BMo₂ is a metal (E_g = 0 eV). The band gap of NiB is 0 eV, as it is metallic. YbAlB₄ is a metallic conductor, and has no band gap. YRu₂B₂C has a band gap of 0 eV. It is a metal.